Values from experiment

CoH4C2O6 (C2/c, 298 K) | experimental | unit cell 9.6 Å³ per atom
LaFe2BiO6 (Pnma) | experimental | unit cell a = 5.6 Å, b = 7.84 Å, c = 5.56 Å
C10H16N2O2 (P-1, 150 K) | experimental | unit cell a = 5.71 Å, b = 6.76 Å, c = 7.08 Å
ZrInCu2 (Fm-3m) | experimental | unit cell a = 6.37 Å, 16.2 Å³ per atom
Rb2CuH4Cl4O2 (P42/mnm) | experimental | unit cell a = 7.6 Å, c = 8.03 Å, 17.8 Å³ per atom
RbTaO3 (Pm-3m, powder, 300 K) | experimental | unit cell a = 4.04 Å
CaF2 (Fm-3m) | experimental | unit cell a = 5.46 Å, 13.6 Å³ per atom
LiFe0.25Mn0.75PO4 (Pnma) | experimental | unit cell a = 10.42 Å, b = 6.08 Å, c = 4.73 Å
Mo6PbI14 (Pn-3) | experimental | unit cell a = 14.43 Å, 35.8 Å³ per atom
PtF4 (Fdd2, 293 K) | experimental | unit cell a = 9.28 Å, b = 9.59 Å, c = 5.71 Å, 12.7 Å³ per atom
VAlNi2 (Fm-3m) | experimental | unit cell a = 5.8 Å
Ag2Hg7P8Br6 (C2/m, 173 K) | experimental | unit cell 24.3 Å³ per atom
C20H17N3O3 (P1, 293 K) | experimental | unit cell a = 5.71 Å, b = 8.89 Å, c = 9.5 Å
PH12C5SeNO2 (P21/c, 120 K) | experimental | unit cell 10.3 Å³ per atom
LuPt2Sn (P63/mmc, powder, 295 K) | experimental | unit cell a = 4.48 Å
ScBIr3 (Pm-3m) | experimental | unit cell a = 4 Å, 12.8 Å³ per atom
NbC0.93 (Fm-3m) | experimental | unit cell a = 4.47 Å
Zr2Te2P (R-3m) | experimental | unit cell a = 3.81 Å
Ba3Nb6Si4O26 (P-62m) | experimental | unit cell a = 8.98 Å, c = 7.84 Å, 14.0 Å³ per atom
K3TcC4N4O2 (P-1, 90 K) | experimental | unit cell 18.9 Å³ per atom
NaCu2O2 (Pnma, orthorhombic, Pnma setting, 300 K) | experimental | unit cell a = 6.21 Å, b = 2.93 Å, c = 13.05 Å
AsS (P21/c, 293 K) | experimental | unit cell 25.1 Å³ per atom
Sr2NiWO6 (I4/m, powder, 300 K) | experimental | unit cell a = 5.56 Å, c = 7.92 Å
Zr0.9847Ti0.0153O2 (P21/c) | experimental | unit cell a = 5.15 Å, b = 5.2 Å, c = 5.32 Å
SmFe4P12 (Im-3) | experimental | unit cell a = 7.8 Å
Ce6Si4S17 (P-1) | experimental | unit cell 23.4 Å³ per atom
Gd2ZnAg (Pm-3m) | experimental | unit cell a = 3.64 Å
Na0.98Fe0.5Co0.5O2 (R-3m, O3-type layered, hexagonal setting, 300 K) | experimental | unit cell a = 2.95 Å, c = 15.94 Å
Li (Fm-3m, 77 K) | experimental | unit cell a = 4.41 Å, 21.4 Å³ per atom
CuO2 (Fmmm) | experimental | unit cell a = 2.73 Å, b = 7.3 Å, c = 11.4 Å, 18.9 Å³ per atom
ZrCuSn2 (P4/nmm) | experimental | unit cell c = 9.22 Å
CoC4O10N4H14 (P21/c, 150 K) | experimental | unit cell 10.3 Å³ per atom